Table 9. Band gap of some solids
Material	E_g (eV)
NaHfCuSe3	1.3
Na2CuSbS3	1.8
sodium nitrite	3.14
NaInS2	2.3